Q: What elastic constant C33 has been measured for AlN (P63mc, film, wurtzite, 300 K)?
A: 398.2 GPa.

Task: give the experimental result for LiNbO3 (R3c, 296 K).
Answer: elastic constant C33 234.3 GPa